The bandgap is 4.09 eV in MgSn(OH)6, against 0.27 eV in Mg3Sb1.4Bi0.6.